[experimental] CoBiO3 (P4mm, powder): Total volume decrease (positive means shrinkage) of BiCoO3 from the tetragonal phase at ambient pressure to about 6 GPa, including the collapse at the transition to the orthorhombic GdFeO3-type phase: value = 18 %
[experimental] SnSe (Fm-3m, film): Relative difference of the cubic lattice parameter of rock-salt Sn0.5Pb0.5Se from that of pure PbSe at room temperature, about -1.01% (negative = smaller than PbSe). The parameter grows linearly with Pb fraction from 50% to 100% Pb: value = -1.01 %
[experimental] FeSe (P63/mmc, powder, 16 K): Volume decrease when PbO-type FeSe (P4/nmm, slightly distorted to Cmma at low temperature) transforms to hexagonal NiAs-type (P63/mmc) FeSe at 9.0 GPa and 16 K; approximate, positive means the hexagonal phase is smaller: value = 14.6 %
[experimental] V (Im-3m, (110) face): Relaxation of the first interlayer spacing at the clean (110) surface of a thick vanadium crystal, as a percentage of the bulk (110) spacing; negative is a contraction (uncertainty ±0.93%): value = -0.93 %
[experimental] MoWS4 (P-6m2, nanostructure, 1 layer): Degree of alloying around Mo atoms in a monolayer of nominal Mo0.5W0.5S2 (58% W in the imaged area) cleaved from a crystal grown at 980 degC: the observed share of W among a Mo atom's six nearest metal neighbours, divided by the share for random mixing. 100% is random, less means clustering of like atoms, and more means a preference for Mo-W pairs. The authors read this value as random mixing: value = 95 %
[experimental] Si (Fd-3m, film): Excess of the elastic constant C11 of Si_n/Ge_n superlattices (equal numbers of Si and Ge planes) over the continuum-elasticity value from bulk Si and Ge constants; positive means the superlattice is stiffer: value = 13 %
[experimental] Cu (Fm-3m, nanostructure): Approximate increase in the spacing of close-packed planes on going from fcc Cu (111) to hcp (2H, P63/mmc) Cu (002), in nanocrystals of similar size (positive means hcp is larger): value = 1.4 %
[experimental] Mg2SiO4 (Fd-3m): Shortening of the cubic lattice constant of ringwoodite between ambient pressure and 7.9 GPa of hydrostatic pressure (not uniaxial stress); positive means shorter: value = 1.3 %
[experimental] BeTe (F-43m): Decrease in volume at the pressure-induced transition of BeTe from zinc blende to the NiAs structure (positive means the NiAs phase is smaller): value = 11.5 %
[experimental] Cr2Te3 (P-31c, film, 6.1 nm): Out-of-plane strain (c - c_bulk)/c_bulk, positive for expansion, of a Cr-poor (0001) Cr2Te3 film (Cr1.88Te3) under -0.88% biaxial in-plane strain (negative is compressive): a = 6.754 A and c = 12.18 A, against bulk a = 6.812 A and c = 12.07 A: value = 0.91 %
[experimental] VO2 (P42/mnm, powder, 293 K): Total increase in the rutile c lattice constant of V1-xRuxO2 at room temperature from x = 0.03 to the Ru-rich end of the solid solution; c grows only for x of 0.20 and above (positive means c expands): value = 9.1 %
[experimental] Co3(SnS)2 (R-3m, powder, 298 K): Approximate share of the In atoms that sit on interlayer Sn sites rather than within the kagome layers in Co3Sn1.2In0.8S2, where the preference is strongest (random would be 50%): value = 75 %
[experimental] FeRh (Pm-3m, film, 2.5 nm, (001) face, 300 K): Approximate ferromagnetic magnetisation remaining at 300 K, below the antiferromagnetic-to-ferromagnetic transition, as a share of the peak just above the transition, in a 2.5 nm uncapped (001) FeRh film on MgO (essentially zero in 5 to 10 nm films): value = 70 %
[experimental] LaGaO3 (R-3c): Decrease in GaO6 octahedral volume on entering the R-3c phase from Pbnm at the pressure-induced transition near 2.3 GPa (positive means the octahedra are smaller in R-3c): value = 0.8 %
[experimental] LaS (Fm-3m, powder): Volume collapse of LaS at the pressure-induced rock-salt (B1) to CsCl-type (B2) transition at 27-28 GPa (positive means the volume decreases): value = 9.5 %
[experimental] GaN (P63mc, 6-layer polytype, film): Strain of the GaN layers along the in-plane [1-100] direction, relative to bulk GaN (negative is compression), in a (11-20) GaN/AlN multilayer with 16 nm GaN wells and about 10 nm AlN barriers; c is clamped by the SiC substrate (-2.8% in GaN): value = -0.6 %
[experimental] ZrCu (Pm-3m): Change in volume per atom from CsCl-type (B2) CuZr (a = 0.3262 nm) to the Cm martensite, from lattice parameters refined at room temperature; positive is expansion: value = 0.6 %
[experimental] RuPbO3 (Pnma, powder, 295 K): Size of the abrupt drop in cell volume of PbRuO3 on compression through the Pbnm to Pbn21 transition near 32 GPa at room temperature (positive means the volume shrinks): value = 6 %
[experimental] Al2CuO4 (Fd-3m, powder): Degree of spinel inversion (share of tetrahedral sites held by Al) in CuAl2O4 with half of the Cu replaced by Cd, up from 35% in undoped CuAl2O4; Cd enters only tetrahedral sites and displaces some of the remaining Cu to octahedral sites: value = 43 %
[experimental] BaS (Fm-3m): Volume decrease of BaS on going from the rocksalt (B1) to the CsCl-type (B2) phase at 6.5 GPa, in per cent of the B1 volume at that pressure (positive means a collapse): value = 13.7 %
[experimental] Bi (R-3m, (10-11) face, 113 K): Relaxation of the spacing between atomic layers 3 and 4 at the clean Bi (10-11) surface (rhombohedral (100), terminated by the short spacing), as a percentage of the bulk short spacing of 1.74 A; negative is a contraction; uncertainty 2.0 points: value = -8.6 %
[experimental] MgO (Fm-3m, film): Lattice mismatch of a (111) rock-salt film to its 4H-SiC(0001) substrate, from out-of-plane X-ray spacings (positive means the film's spacing is larger), with 28% of the Mg in MgO replaced by Ca; a pure MgO film gives -3.9%, so Ca expands the lattice: value = 0.7 %
[experimental] CaF2 (Fm-3m, film): Percentage by which the lattice constant of an epitaxial Ca1-xMgxF2 film on Si(111) is smaller than that of silicon, with about 20% of the Ca replaced by Mg (positive means smaller than Si). Pure CaF2 is 0.6% larger than Si at room temperature, so Mg shrinks the lattice; further Mg gives no more shrinkage because the film phase-separates: value = 1.5 %
[experimental] InAs (F-43m, powder): Volume decrease of InAs on going from zinc blende to rocksalt at the transition pressure of about 7 GPa (positive means rocksalt is smaller): value = 17 %